| Compound | Eg (eV) |
|---|---|
| CsCe₂CuSe₄ | 1.55 |
| MgPtSi | 0 |
| CeRu₂Si₂ | 0 |
| osmium disilicide (OsSi₂) | 1.4 |
| Ba₄SiSb₂Se₁₁ | 1.43 |
| nickel monosilicide (NiSi) | 0 |
| BaSiN₂ | 4.1 |
| PrRh₂Si₂ | 0 |
| barium disilicide (BaSi₂) | 1.3 |
| Ge0.8Si0.2 | 0.86 |